The band gap of CePd2Al is 0 eV, as it is metallic.

K2Ce(PO4)2's band gap is 2.46 eV.